Reported measurements

Q: What unit cell has been measured for LaAl2Ge2 (P-3m1)?
A: a = 4.297 Å, c = 7.013 Å, 22.43 Å³ per atom.

Q: What unit cell has been measured for DyNi2B2C (I4/mmm, 295 K)?
A: a = 3.538 Å, c = 10.504 Å.

Task: give the experimental result for Cs4Mo21S25 (R-3c).
Answer: unit cell a = 9.454 Å, c = 83.2 Å, 21.47 Å³ per atom

Task: give the experimental result for K2Mo4O13 (P-1, 293 K).
Answer: unit cell 14.74 Å³ per atom

Q: What unit cell has been measured for SrH3C3O7 (P21/c)?
A: 10.95 Å³ per atom.

Task: give the experimental result for Sn(SeO3)2 (P21/c).
Answer: unit cell a = 4.784 Å, b = 8.529 Å, c = 6.943 Å

Q: What unit cell has been measured for MnH8C6Br2NO4 (P21/c, 223 K)?
A: 12.12 Å³ per atom.

Q: What unit cell has been measured for Zr4Ir2N (Fd-3m, powder)?
A: a = 12.35 Å.

Q: What unit cell has been measured for C6H11F6N2Sb (P21/c, 200 K)?
A: a = 8.942 Å, b = 9.39 Å, c = 13.849 Å.

Q: What unit cell has been measured for P2O5 (R3c)?
A: a = 10.2 Å, c = 13.5 Å, 14.48 Å³ per atom.

Q: What unit cell has been measured for C9H9N5O (P-1, 100 K)?
A: 9.43 Å³ per atom.

Task: give the experimental result for AsS (P21/c, 293 K).
Answer: unit cell 24.89 Å³ per atom

Task: give the experimental result for AlVFe2 (Fm-3m).
Answer: unit cell a = 5.761 Å

Task: give the experimental result for Ni2ScSbO6 (R3, powder, 100 K).
Answer: unit cell a = 5.164 Å, c = 14.001 Å

Q: What unit cell has been measured for NiPtF6 (R-3)?
A: c = 13.756 Å.

Q: What unit cell has been measured for BaPd2Bi2 (P21/m)?
A: b = 4.854 Å.

Q: What unit cell has been measured for KSrBe2B2O6F (P63/m, 293 K)?
A: a = 4.765 Å, c = 15.05 Å, 11.38 Å³ per atom.

Q: What unit cell has been measured for PtPb2O4 (Pbam)?
A: a = 7.941 Å, b = 9.115 Å, c = 6.306 Å, 16.30 Å³ per atom.

Task: give the experimental result for RbNiF3 (P63/mmc).
Answer: unit cell a = 5.84 Å, c = 14.308 Å, 14.09 Å³ per atom

Task: give the experimental result for ScNiSn (Pnma).
Answer: unit cell a = 6.637 Å

Q: What unit cell has been measured for Na2EuCdSb2 (Pmc21, 170 K)?
A: a = 4.744 Å, b = 9.099 Å, c = 7.977 Å.

Q: What unit cell has been measured for Ca2Mg5Si8O22F2 (C2/m)?
A: 11.51 Å³ per atom.

Task: give the experimental result for Li2CoPO4F (Pnma, 293 K).
Answer: unit cell a = 10.453 Å, b = 6.387 Å, c = 10.876 Å, 10.08 Å³ per atom

Task: give the experimental result for CoTa1.4Nb0.6O6 (P42/mnm).
Answer: unit cell a = 4.739 Å, c = 9.168 Å

Q: What unit cell has been measured for PbWO4 (P21/c)?
A: 14.89 Å³ per atom.

Task: give the experimental result for Tb2Ti2S2O5 (I4/mmm).
Answer: unit cell a = 3.786 Å, c = 22.859 Å, 14.89 Å³ per atom

Q: What unit cell has been measured for Ba2Eu2Ti2Cu2O11 (P4/mmm)?
A: a = 3.889 Å, c = 15.726 Å, 12.52 Å³ per atom.

Q: What unit cell has been measured for Ni1.98V0.97Al1.05 (Fm-3m)?
A: a = 5.8 Å.

Q: What unit cell has been measured for C8H6BrNS2 (P21, 100 K)?
A: 12.39 Å³ per atom.

Q: What unit cell has been measured for H14PbC4N2Cl4F2 (Pnma, 173 K)?
A: a = 7.706 Å, b = 18.457 Å, c = 8.752 Å, 11.53 Å³ per atom.

Q: What unit cell has been measured for C12H14S (P-1, 300 K)?
A: 9.68 Å³ per atom.

Task: give the experimental result for SrLiTa2HO7 (Ama2, powder).
Answer: unit cell c = 18.761 Å